Reported measurements

In the laboratory, Y0.5Er0.5Fe2 (Fd-3m, C15 cubic Laves phase, 300 K) shows a unit cell of a = 7.318 Å.
In the laboratory, NaClO4 (F-43m) shows a unit cell of a = 7.25 Å, 15.88 Å³ per atom.
In the laboratory, LiCu3TiSe4 (P-43m, 293 K) shows a unit cell of a = 5.712 Å.
According to lab measurements, TlV3O8 (P21/m) has a unit cell of b = 8.423 Å.